TaIrSn has a 2.4 eV band gap.

The band gap of IrLaSi2 is 0 eV, as it is metallic.

Yttrium iridate is characterized by a band gap of about 0.4 eV.

B2Ir3La is a metal ($E_g$ = 0 eV).